Some typical values of the band-gap energy are 4.16 eV for SrSnO3, 0.89 eV for Sr3.00N0.97O0.050Bi1.060, 3.65 eV for La2MoO6, 2.63 eV for Ag2Mo2O7, 2.54 eV for Bi12O15Cl6, 1.8 eV for Y0.667Cu3Ti4O12, 2.58 eV for Ba3Sc2Ag2Se2O5, 4.0 eV for NaTaO3, 2.7 eV for WO3 and 1.5 eV for BiAgOS.